The forbidden gap is 3.5 eV for Sr₂MnGe₂O₇, 2.23 eV for GeSnS₃, 0 eV for scandium digermanide (ScGe₂) and 0 eV for UCo₂Ge₂.